Consider Lu0.5Yb0.5VO4, which has an energy gap of 3.66 eV. The energy gap of ytterbium orthoniobate (YbNbO₄) is 4.9 eV. With an energy gap of 4.9 eV, ytterbium(III) oxide (Yb₂O₃) is a wide-gap material. The energy gap of ZnYb₂S₄ is 2.5 eV. The energy gap in CeYbS₃ amounts to around 1.3 eV. YbPd₂Sn is a metallic conductor, and has no energy gap. YbC₆ is metallic, so its energy gap is 0 eV. Another example is ytterbium orthovanadate (YbVO₄), with an energy gap of about 3.79 eV. Consider NaYbS₂, which has an energy gap of approximately 2.7 eV. YGa₅Co is a metal ($E_g$ = 0 eV).